Some typical values of the forbidden gap are 0 eV for UPd2Al3, 6.2 eV for AlN, 0 eV for BaCo2Al9 and 0 eV for Zr2Al.